PbTa2V2O11 has a band gap of 2.24 eV.

For strontium hafnium oxide, the band gap is about 6.1 eV.

Chromium orthoniobate is characterized by a band gap of 2.39 eV.

The valence and conduction bands of NbAgSe2O7 are separated by around 3.12 eV.

For Dy2O2Bi, the band gap is zero.

The conduction band of EuCu3Fe4O12 lies 0.12 eV above its valence band.

Na3BiO4 has a 2.61 eV band gap.

What is the band gap of Ca2Sb2O2S3? It is around 2.36 eV.

TbMn2O5 possesses a band gap of around 1.4 eV.

With a band gap of about 3.8 eV, K2SrTa2O7 is a wide-gap material.